| Compound | Band gap (eV) |
|---|---|
| EuIr2 | 0 |
| EuTe | 2.0 |
| Eu3InP3 | 0.5 |
| U3F12(H2O) | 3.8 |
| Na3Sn2ClF6 | 3.88 |
| BaTeH2(OF2)2 | 5.9 |
| YOF | 7.2 |
| BaFMgBi | 0.9 |
| AgF | 2.8 |
| CsBe2BO3F2 | 8.23 |